Reported measurements

formula	Debye temperature (experimental) [K]
GaAs (F-43m, calorimetric)	347
YNiSi3 (Cmmm, orthorhombic Cmmm, calorimetric)	466
Sm2Zr2O7 (Fd-3m, elastic)	513.3
Sc (P63/mmc, calorimetric)	346.1
NaAl0.985Ga0.015Si (P4/nmm, calorimetric)	370
Fe0.404Ni0.596 (Fm-3m, elastic)	436
V3Ge (Pm-3n, calorimetric)	430
YZn (Pm-3m, from the elastic constants, on a single crystal)	307
Ba5In4Bi5 (P4nc, tetragonal, noncentrosymmetric, calorimetric)	134
ZrAl3 (I4/mmm, elastic, 295 K)	577
Al6Ru (Cmcm, polycrystal, calorimetric)	458
Fe0.224Ni0.776 (Fm-3m, elastic)	463
Mo3Al2C (P4132, filled beta-Mn structure, cubic, calorimetric)	338.5
Cd (P63/mmc)	210
Nb1.08Ru0.92 (P4/mmm, calorimetric)	370
ZrOs2 (P63/mmc, polycrystal, calorimetric)	346
YPd2Pb (Fm-3m, calorimetric)	198
BaCo1.78Ir0.22As2 (I4/mmm, calorimetric)	300
HfO2 (P21/c, polycrystal, elastic)	484
BiPt (P63/mmc, calorimetric)	157.6
NbV (Im-3m, calorimetric)	298
GeSb4Te7 (P-3m1, trigonal layered 147 phase, calorimetric)	187.5
Cr1.05Fe4.9Ni1.05 (Fm-3m, elastic)	451
CuBr (F-43m, calorimetric)	161
Al2Mo3C (P4132, polycrystal, calorimetric)	315
Nb2SnC (P63/mmc, calorimetric)	324
CuBiSeO (P4/nmm, polycrystal, elastic)	243
Bi2Pd3Se2 (C2/m, polycrystal, calorimetric)	150
LuNi4P2 (P42/mnm, from the low-temperature heat capacity, on a polycrystal)	420
In0.927Te (Fm-3m, calorimetric)	168
PrSbTe (P4/nmm, tetragonal PbFCl-type, calorimetric)	215
CuI (F-43m, polycrystal, calorimetric)	168